How wide is the energy gap in Al0.4Ga0.6Sb? It's 1.16 eV. Zinc antimonate (ZnSb2O6) has an energy gap of approximately 3.38 eV. The energy gap of antimony(III) iodide (SbI3) is 2.3 eV. E_g(Y2InSbO7) = 2.62 eV. For Ce3Pt3Sb4, the energy gap is 0.08 eV. SrPd2Sb2 has an energy gap of 0 eV. It is a metal.